YHg₃ is a metallic conductor, and has no energy gap.

YPtSb is known to have an energy gap of approximately 0.16 eV.

Y₃Si₅N₉O ($E_g$ = 4.0 eV) is a wide-gap material.

TeY is a metallic conductor, and has no energy gap.